Values from experiment

TiOCl (Pmmn, orthorhombic FeOCl type, optical spectroscopy) by measurement -> band gap 2.0 eV
Ca0.95Mn0.05MoO4 (I41/a, tetragonal scheelite, UV-vis diffuse reflectance) by measurement -> band gap 3.76 eV
YbSe (Fm-3m, upper end of a quoted experimental range) by measurement -> band gap 1.45 eV
Ga0.92Co0.08N (P63mc, doped, wurtzite, photoluminescence, 300 K) by measurement -> band gap 3.35 eV